For Li0.8Zn0.2Ge1.8Ga0.2N3, the band gap is 3.54 eV.

How wide is the band gap in La3Ga5.5Nb0.5O14? It's 3.95 eV.

How wide is the band gap in Ga0.4In1.6Se3? It's about 2.04 eV.

The band gap of GaP0.2As0.8 is approximately 1.65 eV.

Consider Gd3Sc2Ga3O12, which has a band gap of approximately 6.4 eV.

With a band gap of 3.0 eV, LaGaS2O is a semiconductor.